The forbidden gap is 0.17 eV for As0.72P0.28 and 0 eV for YbAs.